KP₁₅ and ZnSiP₂ have forbidden gaps of 1.8 and 2.1 eV, respectively. The conduction band of CdSiP₂ lies 2.2 eV above its valence band. CeZn₃P₃ is a narrow-gap material whose forbidden gap is 0.37 eV. CdGeP₂ is a semiconductor. Its forbidden gap is about 1.8 eV. Li₃GaP₂ has a 2.18 eV forbidden gap. Cd₃P₂ exhibits a forbidden gap of about 0.55 eV. Sr₄Sc₂O₆Ni₂P₂ has no forbidden gap: it is a metal. MoP₂ has a forbidden gap of 0 eV. It is a metal. E_g(CoP₂) = 0.34 eV.